For CuAlGeSe₄, E_g = 2.25 eV.

GeP has a band gap of approximately 0.9 eV.

Mg2Ge0.6Si0.4's band gap is around 0.75 eV.

Ge0.8Si0.2 is a semiconductor whose band gap is around 0.86 eV.

HfGe₂ has a band gap of 0 eV. It is a metal.

CuGe₂Hf is a metal (E_g = 0 eV).